Table 7. Band gap of some solids
Material	Eg (eV)
Ba2ScSbO6	4.2
Ba2La2Zn(WO6)2	3.75
Cu6Si6O18	3.52
ThSeO	1.65
C4H10N2O4	5.1
Li2PtO3	2.3
PrVO4	3.06
Li2GeTeO6	4.65
ScV0.6P0.4O4	3.2
TbO2	2.0